Measured properties

formula	value (experimental) [GPa]
GaAs (P63mc, nanostructure): Hydrostatic pressure above which wurtzite GaAs has fully transformed to the orthorhombic (Cmcm) phase on compression at room temperature; the phases coexist from about 19 GPa	21
PbWO4 (I41/a, scheelite to PbWO4-III (P21/n), 300 K): onset of scheelite to PbWO4-III on compression (partial, sluggish)	6.2
BaTi(SiO3)3 (P-6c2): Hydrostatic (compressive) pressure at which the P-6c2 structure goes by a second-order displacive transition to P31c with a tripled cell (a' = sqrt(3) a, c' = c), at room temperature	4.24
Eu (Im-3m, bcc, 300 K): bcc to hcp	12
Li0.6Sn2As2 (R-3m, trigonal alpha to tetragonal beta): onset of alpha (R-3m) to beta (I4/mmm) transition on compression	25
BiTeI (P3m1, trigonal alpha ambient phase): gap closing and reopening (trivial to topological insulator), from resistivity minimum	2
Fe (Im-3m, 300 K): Shear modulus (Voigt average of measured single-crystal constants) of iron after the change from bcc to hcp (epsilon), under 15 GPa of pressure at 300 K; the value for the hcp phase itself, not a difference	157
PdS (P42/m, powder): Pressure at which tetragonal PdS, on compression at room temperature, begins to transform to a high-pressure phase of unsolved structure (the two phases coexist up to about 29.5 GPa)	19.5